Energy gap
- YbB₆: 0.3 eV
- CeYbS₃: 1.3 eV
- Yb: 0 eV
- NaYbSe₂: 1.9 eV
- Yb₂O₃: 4.9 eV
- YbCdSn: 0 eV
- YbPd: 0 eV
- NaYbO₂: 4.5 eV
- Lu0.5Yb0.5VO4: 3.66 eV
- YbMnO₃: 1.35 eV